Laboratory data

Researchers measured Sc0.15Y0.4Er0.5Yb0.5Lu0.45Si2O7 (C2/m) and found that its Young's modulus is 204 GPa.
When GeTe (R3m) is measured, the Young's modulus is 51 GPa.
When Fe3Si (Fm-3m, polycrystal, 293 K) is measured, the Young's modulus is 200 GPa.
Researchers measured TiB2 (P6/mmm, polycrystal, 293 K) and found that its Young's modulus is 565 GPa.
When Al2Cu (I4/mcm, theta phase, 4.2 K) is measured, the Young's modulus is 110 GPa.
Researchers measured Ti3AlC2 (P63/mmc, 295 K) and found that its Young's modulus is 298 GPa.
When Ti0.44Al0.56 (P4/mmm, gamma TiAl, L1_0) is measured, the Young's modulus is 182 GPa.
When Al2O3 (Pna21, film, along c) is measured, the Young's modulus is 357 GPa.
Researchers measured Ti0.7Hf0.3N (Fm-3m, film) and found that its Young's modulus is 431 GPa.
When SnAu5 (R32) is measured, the Young's modulus is 76 GPa.
When Gd2O3 (C2/m, powder) is measured, the Young's modulus is 157 GPa.
When TiCoSb (F-43m) is measured, the Young's modulus is 196 GPa.
Researchers measured MgTi2O5 (Cmcm, polycrystal) and found that its Young's modulus is 241 GPa.
When Y3Fe5O12 (Ia-3d) is measured, the Young's modulus is 206 GPa.
When Al2(FeSi)3 (P-1, polycrystal, 98% dense) is measured, the Young's modulus is 249 GPa.
When Cu2O (Pn-3m) is measured, the Young's modulus is 30 GPa.
Researchers measured PbGa6Te10 (P3221, polycrystal, 98% dense, 295 K) and found that its Young's modulus is 35 GPa.
Researchers measured ZrV2 (Fd-3m) and found that its Young's modulus is 54 GPa.
Researchers measured Ti3Al (P63/mmc) and found that its Young's modulus is 151 GPa.
Researchers measured Ti2SC (P63/mmc, ceramic, hexagonal 211 MAX phase, 300 K) and found that its Young's modulus is 290 GPa.
When ReB2 (P63/mmc, polycrystal) is measured, the Young's modulus is 712 GPa.
When Ni4Sb8.2Sn3.8 (Im-3, 99% dense, 295 K) is measured, the Young's modulus is 100 GPa.